Some typical values of the bandgap are 1.17 eV for Ba0.42Sr0.58Si2 and 1.0 eV for BaGe2.